The band gap of barium digermanide (1.0 eV) is narrower than that of Ba3Zr2S7 (1.28 eV). Ba3NaN is metallic, so its band gap is 0 eV. For BaGdCuSe3, the band gap is around 1.96 eV. E_g(BaAl2B2O7) = 6.19 eV. BaSnS2 has a wider band gap (2.4 eV) than BaCuTeF (2.3 eV). Consider BaFMgBi, which has a band gap of 0.9 eV. BaHfN2 is a semiconductor with a band gap of around 2.17 eV. Ba8Si46 has no band gap: it is a metal.